LaGdCuO4
Band gap: 1.8 eV

CsCu5Se3
Band gap: 1.4 eV